InNi₃ is a metallic conductor, and has no gap.

NiAg₂O₂ is a metal, with no gap.

CeNi₉Si₄ is a metal (E_g = 0 eV).

The gap of TaNi₂Al is 0 eV, as it is metallic.